Gap
- YRuO3: 0.07 eV
- Y3Os4Ge13: 0 eV
- YMoB4: 0.28 eV
- yttrium manganite (YMnO3): 1.28 eV
- YPtIn: 0 eV
- Fe3Si5Y2: 0 eV